Values from experiment

formula	unit cell (experimental)
Bi2Se3 (Pnma)	a = 11.83 Å, b = 4.09 Å, c = 11.62 Å, 28.11 Å³ per atom
Gd2Pd2Pb (P4/mbm)	a = 7.783 Å, c = 3.721 Å, 22.54 Å³ per atom